| Crystal | E_g (eV) |
|---|---|
| Cs3Bi0.96Sb1.04Br9 | 2.47 |
| CsInTe₂ | 2.16 |
| CsAgSe₄ | 1.63 |
| cesium fluoride | 9.9 |